The band gap of ThGa4Co is 0 eV, as it is metallic. The band gap of ThB is 0 eV, as it is metallic. ThIrSi is a metal (Eg = 0 eV). Pd1.25Te2 is a metal (Eg = 0 eV).